Measured properties

[experimental] LiFeAs (P4/nmm, for ⁷⁵As, at 20 K, by nuclear quadrupole resonance, on a powder, for As): NQR frequency = 21.12 MHz